How wide is the gap in ZrO2? It's 5.8 eV.

Mn2O3's gap is 0.45 eV.

CuCo2O4 is a semiconductor. Its gap is 1.38 eV.

Ga1.4In0.6O3 has a gap of around 3.98 eV.